By experiment, one obtains for SrCaSn (Pnma) a unit cell of a = 8.42 Å, b = 5.17 Å, c = 9.69 Å, 35.1 Å³ per atom.
By experiment, one obtains for C11H5O2 (P-1, 293 K) a unit cell of 10.5 Å³ per atom.